Experimental results

ZrC (Fm-3m, powder) | experimental | unit cell a = 4.702 Å
CsP(HO2)2 (P21, 100 K) | experimental | unit cell a = 7.899 Å, b = 6.294 Å, c = 4.898 Å
Zn0.95Mg0.05O (P63mc) | experimental | unit cell a = 3.25 Å, c = 5.202 Å
Bi0.75Sb1.25S3 (Pnma) | experimental | unit cell a = 11.26 Å, b = 3.87 Å, c = 11.19 Å
SrCl2 (Fm-3m) | experimental | unit cell a = 6.977 Å, 28.30 Å³ per atom
Fe27.3Co26.6Ni17.4Ti28.7 (P63/mmc, hexagonal C14 Laves, 300 K) | experimental | unit cell a = 4.731 Å, c = 7.705 Å
C7H4N (P21, 173 K) | experimental | unit cell 10.79 Å³ per atom
TbCo9Si4 (I4/mcm) | experimental | unit cell a = 7.783 Å, c = 11.488 Å
C56H62Si2 (P-1, 100 K) | experimental | unit cell a = 8.19 Å, b = 11.438 Å, c = 12.144 Å
BaGa2As2 (P21/c, 200 K) | experimental | unit cell 25.62 Å³ per atom
Sr3Ga2Cl2O5 (P21) | experimental | unit cell 18.25 Å³ per atom
NiC2S2N2 (C2/m, 2 K) | experimental | unit cell 15.96 Å³ per atom
C7H4ClFO2 (P-1, 100 K) | experimental | unit cell 11.02 Å³ per atom
NdFe3(BO3)4 (R32, powder, huntite type, trigonal, hexagonal setting, 300 K) | experimental | unit cell a = 9.589 Å, c = 7.612 Å
K2ZnSe2 (Ibam, powder) | experimental | unit cell a = 6.928 Å
RbDy2CuSe4 (Cmcm) | experimental | unit cell a = 4.124 Å, b = 14.083 Å, c = 14.291 Å, 25.94 Å³ per atom
NaSi2N3 (Cmc21, 293 K) | experimental | unit cell a = 9.468 Å, b = 5.502 Å, c = 4.878 Å, 10.59 Å³ per atom
C2H2O3N4 (P21/c, 298 K) | experimental | unit cell 10.46 Å³ per atom
Ba2CdAs2 (Cmc21) | experimental | unit cell a = 4.592 Å, b = 17.405 Å, c = 8.053 Å
NdH2ClO2 (P21/m, 141 K) | experimental | unit cell 12.51 Å³ per atom
SrCuBi (P63/mmc) | experimental | unit cell a = 4.62 Å, c = 8.84 Å
C26H12N4S2 (P-1, 294 K) | experimental | unit cell a = 7.211 Å, b = 8.009 Å, c = 8.999 Å
PH10C2N2ClO2 (P21, 150 K) | experimental | unit cell 8.80 Å³ per atom
AlH6ClO4 (C2/c, 296 K) | experimental | unit cell 10.30 Å³ per atom
Er3Al5O12 (Ia-3d, 293 K) | experimental | unit cell a = 11.993 Å, 10.78 Å³ per atom
Co1.48Mn1.52Ga (F-43m) | experimental | unit cell a = 5.817 Å
CrNi2 (Immm, polycrystal) | experimental | unit cell a = 2.508 Å
C11H8IN3O (P-1, 298 K) | experimental | unit cell 11.51 Å³ per atom
La3AuSiS7 (P63, 100 K) | experimental | unit cell a = 10.38 Å, c = 5.825 Å
C12H28NiP2Se4 (P21/c, 100 K) | experimental | unit cell b = 10.935 Å
VCrO4 (P42/mnm) | experimental | unit cell a = 4.551 Å, c = 2.886 Å
C16H24B2P2 (P-1, 99 K) | experimental | unit cell a = 6.761 Å, b = 7.616 Å, c = 9.075 Å